RbH3(SeO3)2
Band gap: 4.84 eV

SrRuO3
Band gap: 0 eV

CdSnO3
Band gap: 3.0 eV

Ba3Zn6(TeO6)(Si2O7)2
Band gap: 4.4 eV

Pr2Ru2O7
Band gap: 0.25 eV

Be0.6Zn0.4O
Band gap: 5.01 eV

Lu2O3
Band gap: 5.5 eV

LaAlO3
Band gap: 5.6 eV

NaFe(WO4)2
Band gap: 2.3 eV

Li2SnTeO6
Band gap: 4.0 eV